Some typical values of the band gap are 1.2 eV for Ag2O, 1.2 eV for Sm2CuO4, 0.07 eV for YRuO3, 2.96 eV for Zn3V2TeO10, 2.06 eV for SmFeO3, 3.9 eV for Sr2Nb2O7, 1.8 eV for GdFe2BiO6, 3.9 eV for Ca2.5Sr0.5Ti2O7, 2.4 eV for AgSbO3 (ilmenite) and 1.38 eV for Tb4O4Se3.